Measurements on LiGaSi2O6 (P21/c, 125 K) yield a unit cell of 10.03 Å³ per atom.

By experiment, one obtains for K2ReBr6 (Fm-3m) a unit cell of a = 10.445 Å, 31.65 Å³ per atom.

Measurements on CeSiBO5 (P31) yield a unit cell of a = 6.844 Å, c = 6.7 Å, 11.32 Å³ per atom.

By experiment, one obtains for LaNi4Zn (P6/mmm) a unit cell of a = 5.077 Å, c = 4.037 Å.

Measurements on C6H10N16O12 (P21/c, 173 K) yield a unit cell of a = 16.827 Å, b = 12.036 Å, c = 8.748 Å.

By experiment, one obtains for ZnFe4CoO8 (Fd-3m, 295 K) a unit cell of a = 8.418 Å.

By experiment, one obtains for Al2.7FeSi2.3 (Pbcn) a unit cell of a = 6.061 Å, c = 9.525 Å.

Measurements on Cs3GeF7 (P4/mbm) yield a unit cell of a = 8.402 Å, c = 6.253 Å, 20.06 Å³ per atom.

By experiment, one obtains for HoTl (Pm-3m) a unit cell of a = 3.735 Å, 26.05 Å³ per atom.

Measurements on Fe1.05Mn0.01Ge0.96H6O6 (P42/n) yield a unit cell of a = 7.594 Å, c = 7.488 Å.

By experiment, one obtains for PbMnBO4 (Pnma) a unit cell of a = 6.706 Å, b = 5.943 Å, c = 8.642 Å.

By experiment, one obtains for Dy4InNi2Ge4 (C2/m, 293 K) a unit cell of 19.69 Å³ per atom.